Experimental results

formula	value (experimental) [In atoms per Al atom]
In2Se3 (P61): In/Al molar ratio at the edge of the single-phase field of (AlxIn1-x)2Se3 with the gamma-In2Se3 structure: with more Al than this (Al/In above 1/20) the gamma-type alloy is present alone and its unit-cell parameters decrease continuously with Al content, while with less Al it coexists with layered alpha-In2Se3	20